lutetium gallium garnet
Band gap: 5.53 eV

Lu0.5Tb0.5VO4
Band gap: 3.0 eV

PrLuSe3
Band gap: 1.56 eV

lutetium (Lu)
Band gap: 0 eV